Some typical values of the band-gap energy are 0 eV for UCuSn and 0 eV for PtSn4.